CeRh3C is a metal ($E_g$ = 0 eV).

Sc3Rh is a metal ($E_g$ = 0 eV).